Table 9. Band gap of some solids
Material	$E_g$ (eV)
InI₃ (P21/c)	2.71
Cs₃Bi₂I₆Cl₃	2.07
(TaSe₄)₂I	0.26
germanium diiodide	2.59
cesium titanium(IV) iodide (Cs₂TiI₆)	1.02
chromium(III) iodide	1.2
vanadium(III) iodide (VI₃)	0.7
Hg₃S₂I₂	2.25
silver(I) iodate	3.4
bismuth telluride iodide	0.38